The band gap of CeFe₉Si₄ is 0 eV, as it is metallic. Another example is LaBiFe₂O₆, with a band gap of approximately 2.17 eV. Fe₂Mo₃O₈ exhibits a band gap of around 1.0 eV. Co0.6Zn0.4Fe2O4 exhibits a band gap of 1.32 eV. The valence and conduction bands of FeAs₂ are separated by 0.2 eV. For K0.8Fe1.6Se2, the band gap is around 0.5 eV. FeTe₂ is a semiconductor with a band gap of 0.92 eV. Take the band gap of FeAsS to be around 0.78 eV. FeGa2.634Al0.366 has a band gap of about 0.4 eV. For FeGeU, the band gap is zero.